MgSiAs2
Band-gap energy: 1.83 eV

Ga0.25Al0.75As
Band-gap energy: 2.0 eV

EuCuAs
Band-gap energy: 0 eV

SmZnAsO
Band-gap energy: 1.9 eV

GeAs
Band-gap energy: 0.8 eV

InAs
Band-gap energy: 0.36 eV